As measured, CaFeO3 (P21/c, the larger of two sites' fields, at 4.2 K, by Mössbauer spectroscopy, for Fe) is found to have a hyperfine field of 41.6 T.
HoCrO3 (Pnma, at the holmium nuclei, from 0.1 to 30 K, from the nuclear specific heat, on a polycrystal, for Ho) was studied experimentally, and its hyperfine field equals 600 T.
As measured, NaFeO2 (R-3m, at 4.2 K, by Mössbauer spectroscopy, for Fe) is found to have a hyperfine field of 45.5 T.
As measured, BaFe2As2 (I4/mmm, in the orthorhombic phase with stripe-type order, by nuclear magnetic resonance, on a single crystal, for As) is found to have a hyperfine field of 1.5 T.
As measured, CaCo2P2 (I4/mmm, at 4.2 K, by zero-field nuclear magnetic resonance, on a single crystal, for P) is found to have a hyperfine field of 1.4 T.
As measured, ZnCr2Se4 (Fd-3m, at a low temperature, by zero-field nuclear magnetic resonance, on a polycrystal, for Cr) is found to have a hyperfine field of 18.3 T.
As measured, Fe3PO4O3 (R3m, at a low temperature, by ⁵⁷Fe Mössbauer spectroscopy, on a polycrystalline sample, for Fe) is found to have a hyperfine field of 47.9 T.
SrRuO3 (Pnma, at 4.2 K, by ruthenium-99 Mössbauer spectroscopy, for Ru) was studied experimentally, and its hyperfine field equals 35.2 T.
EuIrSi3 (I4mm, at 4.2 K, by Mössbauer spectroscopy, on a polycrystal, for Eu) was studied experimentally, and its hyperfine field equals 52.6 T.
YbP (Fm-3m, by Mössbauer spectroscopy, for Yb) was studied experimentally, and its hyperfine field equals 93 T.
FeHO2 (Cmc21, roughly, the upper limit of a distribution of fields, at 4.2 K, by Mössbauer spectroscopy, on powders, for Fe) was studied experimentally, and its hyperfine field equals 46 T.